Zn0.1Cd0.9Te0.1S0.9 exhibits a band gap of 2.16 eV. Mo6S6Br2 is metallic, so its band gap is 0 eV. Consider Li4P2S6, which has a band gap of 3.74 eV. Another example is NaAsS2, with a band gap of around 2.23 eV. MgEr2S4 has a 2.38 eV band gap. Rb2Sn2S8 is characterized by a band gap of 2.16 eV.